Band gap
- ZnGaTe₂: 1.2 eV
- Ag0.25Zn0.75: 0 eV
- zinc indium telluride (ZnIn₂Te₄): 1.4 eV
- zinc molybdate (ZnMoO₄): 3.22 eV
- RbZn₂BBr₂O₃: 5.79 eV
- Cd0.908Zn0.092Te: 1.56 eV